Band gap
- Ba₂YInSe₅: 2.31 eV
- Ba₃Sc₂Cu₂S₂O₅: 3.27 eV
- BaC₆: 0 eV
- Ba₃In₂O₆: 2.8 eV